Sr0.93La0.07TiO3's forbidden gap is 3.15 eV.

For lanthanum titanium trioxide (LaTiO3), the forbidden gap is 0.2 eV.

For Ti2S, the forbidden gap is zero.

Li2La2Ti3O10 is known to have a forbidden gap of 3.64 eV.